Table 6. Forbidden gap of some solids
Material	Eg (eV)
CuBi2O4	1.75
AgBi(PS3)2	1.7